| Compound | Band-gap energy (eV) |
|---|---|
| LaRu3Si2 | 0 |
| LaS1.86Se0.14 | 2.5 |